Cs6Sn2Se4(PSe5)2 is a semiconductor. Its band gap is around 2.09 eV. ZnSc2Se4 exhibits a band gap of approximately 1.35 eV. Cs2CdGe3Se8 has a band gap of approximately 2.49 eV. What is the band gap of Sr2GaO3CuSe? It is 1.86 eV.